Laboratory data

[measured] CsSnI2Br (Pm-3m): unit cell = a = 6.04 Å
[measured] Na3Fe2Se4 (Pnma): unit cell = a = 6.902 Å, b = 10.994 Å, c = 11.127 Å, 23.45 Å³ per atom
[measured] Rb2NbAgS4 (Fddd): unit cell = a = 5.931 Å, b = 13.57 Å, c = 23.54 Å, 29.60 Å³ per atom
[measured] MgMoN2 (P63/mmc, powder): unit cell = c = 10.472 Å
[measured] SrPtPb (Pnma, 295 K): unit cell = a = 7.651 Å
[measured] NaInSi2O6 (C2/c): unit cell = 11.59 Å³ per atom
[measured] Sr2Mg3Cu9As7 (P-6, 296 K): unit cell = a = 10.055 Å, c = 4.054 Å
[measured] Mg (P63/mmc, hcp): unit cell = c = 5.213 Å
[measured] YFe4P12 (Im-3): unit cell = a = 7.79 Å
[measured] CaFeH8C5N6O5 (P-1): unit cell = 12.40 Å³ per atom
[measured] YbP3O9 (R-3): unit cell = a = 20.974 Å, c = 12.134 Å, 14.82 Å³ per atom
[measured] Ti6Ge5 (Ibam): unit cell = a = 7.954 Å, b = 16.915 Å, c = 5.233 Å, 16.00 Å³ per atom